Values from experiment

## Al2O3 (C2/m, powder): Slope of the monoclinic angle beta of (AlxGa1-x)2O3 with the Al cation fraction x, from a linear fit on the Ga-rich side (beta = 103.87 degrees at x = 0); positive means the angle opens as Al replaces Ga, and so closes as Ga replaces Al
Experimental results
value: 0.31 degrees per unit Al fraction x